It takes about 2.96 eV to lift an electron across the band gap of V2Zn3O8. URuAl is metallic, so its band gap is 0 eV. UPd2Si2 is a metal ($E_g$ = 0 eV). The band gap in UFe4P12 amounts to around 0.05 eV.